Measured properties

Q: What elastic constant C33 has been measured for Gd (P63/mmc, 295 K)?
A: 72 GPa.

Task: give the experimental result for MgCO3 (R-3c).
Answer: elastic constant C33 157 GPa

Task: give the experimental result for NbSe2 (P63/mmc).
Answer: elastic constant C33 52 GPa

Task: give the experimental result for Mg0.044Hf0.044Al0.912N (P63mc, wurtzite, 300 K).
Answer: elastic constant C33 344 GPa

Q: What elastic constant C33 has been measured for BeAl2O4 (Pnma)?
A: 528 GPa.

Task: give the experimental result for CO (P63/mmc, 62 K).
Answer: elastic constant C33 2.2 GPa

Task: give the experimental result for Bi2Ga4O9 (Pbam, 295 K).
Answer: elastic constant C33 224 GPa

Task: give the experimental result for ZnS (P63mc).
Answer: elastic constant C33 140 GPa